[experimental] Mn3Si (Fm-3m, cubic DO3 (ordered Fe3Al type)): unit cell = a = 5.722 Å
[experimental] C6H6PO5N (Fdd2, 295 K): unit cell = a = 19.948 Å, b = 28.534 Å, c = 5.304 Å, 9.93 Å³ per atom
[experimental] H14C6SN8O10 (C2/c, 150 K): unit cell = 9.13 Å³ per atom
[experimental] FeGe2 (I4/mcm, 295 K): unit cell = a = 5.908 Å, c = 4.955 Å
[experimental] K2Ni4P4O15 (C2/c): unit cell = 12.46 Å³ per atom
[experimental] Lu2AlSi2 (Immm): unit cell = a = 4.001 Å, b = 5.662 Å, c = 8.416 Å, 19.07 Å³ per atom
[experimental] Li0.90Ag0.10InSe2 (Pna21): unit cell = a = 7.206 Å, b = 8.438 Å, c = 6.815 Å
[experimental] CaBiAu (F-43m): unit cell = a = 6.851 Å, 26.80 Å³ per atom
[experimental] VNbTaTi (Im-3m): unit cell = a = 3.232 Å
[experimental] PbBiSbTe4 (R-3m): unit cell = a = 4.385 Å, c = 41.673 Å
[experimental] Zr0.9Eu0.1O1.95 (P42/nmc, doped, tetragonal): unit cell = a = 3.606 Å, c = 5.185 Å
[experimental] Co4.75Si2B (I4/mcm): unit cell = a = 8.615 Å, c = 4.25 Å
[experimental] ZrNi2 (Fd-3m): unit cell = a = 6.925 Å, 13.84 Å³ per atom
[experimental] TbRuPO (P4/nmm): unit cell = c = 7.927 Å
[experimental] Pr2Mn3Cu9As7 (P-6, 173 K): unit cell = a = 9.92 Å, c = 3.975 Å
[experimental] Ca2Ge (Pnma): unit cell = a = 7.734 Å, b = 4.834 Å, c = 9.069 Å
[experimental] CsC3O3N7 (Pca21, 153 K): unit cell = a = 10.376 Å, b = 10.128 Å, c = 7.668 Å, 14.39 Å³ per atom
[experimental] BaHCl (P4/nmm, powder): unit cell = a = 4.394 Å
[experimental] YCBr (C2/m): unit cell = b = 3.764 Å, c = 9.938 Å
[experimental] TaMoS4 (R3m, 3-layer polytype): unit cell = a = 3.246 Å, c = 18.077 Å
[experimental] Mg2OsS6 (Fm-3m): unit cell = a = 7.036 Å, 9.68 Å³ per atom
[experimental] BaCu5.61Ag0.39P2 (P4/mmm): unit cell = a = 4.142 Å, c = 8.654 Å
[experimental] NdSe (Fm-3m): unit cell = a = 5.789 Å, 24.25 Å³ per atom
[experimental] SmAgAs2 (Pnma, powder): unit cell = a = 20.963 Å